Ga2.25As0.75Se2.25 is a semiconductor. Its bandgap is 1.7 eV. Zn0.25Mn0.75Ga2Se4 is a semiconductor whose bandgap is around 2.52 eV. The bandgap in gallium iodate (Ga(IO3)3) amounts to around 3.94 eV. Manganese gallium sulfide has a bandgap of 3.47 eV. The bandgap of Ga1.04In0.96P2 (1.9 eV) is narrower than that of CuGaSSe (2.08 eV).